Experiment gives BaRuO3 (P63/mmc, 4-layer polytype, film, 300 K) a highest zone-centre phonon of 619 cm⁻¹.
Experiment gives CsGeCl3 (R3m, powder) a highest zone-centre phonon of 237 cm⁻¹.
Experiments find that MnO (R-3m, 5 K) has a highest zone-centre phonon of 292 cm⁻¹.
Experiment gives BiTeBr (P3m1, ambient-pressure layered phase, BiTeI type, 300 K) a highest zone-centre phonon of 152 cm⁻¹.
Experiment gives SnBi2Te4 (R-3m) a highest zone-centre phonon of 131 cm⁻¹.
Experiment gives GaAs (P63mc, nanostructure) a highest zone-centre phonon of 267 cm⁻¹.
Experiment gives Na5Sm(WO4)4 (I41/a, powder) a highest zone-centre phonon of 935 cm⁻¹.
Experiments find that MoSSe (P3m1, monolayer, Janus 2H-type monolayer, 298 K) has a highest zone-centre phonon of 441 cm⁻¹.
Experiments find that B4C (R-3m) has a highest zone-centre phonon of 1590 cm⁻¹.
Experiment gives CdGeAs2 (I-42d, at room temperature, by Raman scattering, on a slice of an ingot) a highest zone-centre phonon of 274 cm⁻¹.
Experiment gives Li3AlH6 (R-3) a highest zone-centre phonon of 1604 cm⁻¹.
Experiments find that CdCr2S4 (Fd-3m, cubic spinel) has a highest zone-centre phonon of 396 cm⁻¹.
Experiments find that Sb (R-3m, rhombohedral beta-antimony) has a highest zone-centre phonon of 150.1 cm⁻¹.
Experiment gives Sb (Cmce, film, 2.1 nm) a highest zone-centre phonon of 160.6 cm⁻¹.
Experiment gives TmPO4 (I41/amd, 295 K) a highest zone-centre phonon of 1065 cm⁻¹.
Experiments find that Cs3Sb2Br9 (P-3m1, powder, layered vacancy-ordered perovskite, 300 K) has a highest zone-centre phonon of 210 cm⁻¹.